La2NiGe3 is a metallic conductor, and has no gap. The gap of CeNi is 0 eV, as it is metallic. LaNi2Cu3 has a gap of 0 eV. It is a metal. Sn0.97Ni0.03O2 is a wide-gap material with a gap of about 3.76 eV. Bi3Ni is a metallic conductor, and has no gap. La3Ni2B2N3 is a metal, with no gap. The gap of YbNi4P2 is 0 eV, as it is metallic. NiSc2 is a metal ($E_g$ = 0 eV). Consider Ne, which has a gap of 21.58 eV. Nd2O3's gap is 4.6 eV.